Ce2Ge5Rh3 has a bandgap of 0 eV. It is a metal.

Eg(CaCe2S4) = 2.15 eV.

CeRh3 has no bandgap: it is a metal.

The bandgap of dicerium tritelluride is approximately 1.2 eV.